Measurements on Na3InP2 (P21/c, powder, UV-Vis reflectance) yield a band gap of 1.37 eV.